Values from experiment

[experimental] CuAsO5H3 (P-1, powder, triclinic geminite, 298.15 K): formation enthalpy = -1112 kJ/mol